CuCrSnSe4 is characterized by a gap of 0.5 eV.

Al0.28In1.72Se3 is characterized by a gap of about 2.0 eV.

The accepted value for the gap of Ga2Se3 (sphalerite) is 1.98 eV.

Take the gap of BaSe3 to be about 1.6 eV.